Table 9. Band-gap energy of some solids
Material	Eg (eV)
Cd0.2595Hg0.7405Te	0.16
PbBi0.4Sb1.6Te4	0.16
K6CdTe4	2.51
Bi2Te3	0.15